The valence and conduction bands of ThNCl are separated by 3.79 eV. ThSO (E_g = 2.22 eV) is a semiconductor.